E_g(iridium disulphide) = 0.9 eV.

Take the band gap of Pu3S4 to be 0.5 eV.

Ce3Br(SiS4)2 is known to have a band gap of approximately 2.82 eV.

Hafnium disulfide and CsBiGeS4 have band gaps of 1.96 and 2.28 eV, respectively.

What is the band gap of copper tungsten sulfide? It is 2.1 eV.

KEuGeS4 and PrSF have band gaps of 1.71 and 2.6 eV, respectively.

CdAlInS4 is a wide-gap material with a band gap of approximately 3.2 eV.

Sn3Se5S exhibits a band gap of around 1.41 eV.